It takes about 0.11 eV to lift an electron across the band gap of Pb0.85Sn0.15Te.

Consider Sr1.3Pb0.7GeSe4, which has a band gap of 1.65 eV.

Li₂PbSiS₄ is characterized by a band gap of 2.51 eV.

Consider PbTe, which has a band gap of about 0.31 eV.

The accepted value for the band gap of Pb₅(VO₄)₃Cl is around 2.99 eV.

Pb₃Nb₂O₈ has a band gap of around 2.72 eV.